Values from experiment

## CrAgO2 (R-3m)
Measured results
unit cell: a = 2.985 Å, c = 18.51 Å, 11.90 Å³ per atom

## Sm(BO2)3 (C2/c)
Measured results
unit cell: b = 8.055 Å